OsZrP is metallic, so its band gap is 0 eV.

ZrN is a metallic conductor, and has no band gap.

Zr₄Pd₂O has no band gap: it is a metal.

For ZrSnS₃, $E_g$ = 1.16 eV.

The band gap in BaZr0.92Fe0.08O3 amounts to 3.2 eV.

LaZrO₂N possesses a band gap of 2.8 eV.